CoCl2 is a wide-gap material. Its bandgap is about 3.35 eV. Co2Si is a metal (Eg = 0 eV).